BaAlBO₃F₂
Gap: 7.52 eV

PbHfO₃
Gap: 3.4 eV

MgO
Gap: 7.8 eV

Ni₃TeO₆
Gap: 2.6 eV

Sm₂CuO₄
Gap: 1.2 eV

Eu₂CuO₄
Gap: 1.7 eV